By experiment, one obtains for MoO3 (Pnma, at 900 nm, greatest principal value) a refractive index of 2.382.